The energy gap is 4.82 eV for LaOI, 3.5 eV for LaVO4, 3.6 eV for Ba2CaWO6, 1.17 eV for Cu3O4V, 4.43 eV for BaMoO4 and 3.06 eV for PrVO4.